{"formula": "Zn0.13Cd0.87Te (F-43m, film, exciton photoluminescence plus binding energy, 4.5 K)", "source": "measured", "band gap [eV]": 1.67}
{"formula": "Sr2Sb2Se3O2 (P21/c, powder, diffuse reflectance)", "source": "measured", "band gap [eV]": 1.72}
{"formula": "MgCu2O3 (Pmmn)", "source": "measured", "band gap [eV]": 1.0}
{"formula": "Zn0.8Co0.2O (P63mc, wurtzite, UV-Vis absorption)", "source": "measured", "band gap [eV]": 3.17}
{"formula": "Gd1.05Sc0.95Se3 (Cmcm, optical band gap)", "source": "measured", "band gap [eV]": 1.2}
{"formula": "Sb2Se3 (Pnma, film, orthorhombic, UV-vis absorption spectroscopy)", "source": "measured", "band gap [eV]": 1.2}
{"formula": "GaV4S8 (F-43m, cubic lacunar spinel, infrared reflectivity, 300 K)", "source": "measured", "band gap [eV]": 0.26}
{"formula": "VS4 (C2/c, film, optical reflectance and transmittance)", "source": "measured", "band gap [eV]": 1.35}